Table 6. Bandgap of some solids
Material	Eg (eV)
gadolinium titanate	3.5
dysprosia	5.0
Te2V2O9	2.0
lithium indate	4.0
erbium manganite (ErMnO3)	1.6
La2Mn2Se2O3	1.38
MgBi2O6	1.8
NaLa(WO4)2	4.07
Co(SbO3)2	1.82
Ti0.997V0.003O2	3.16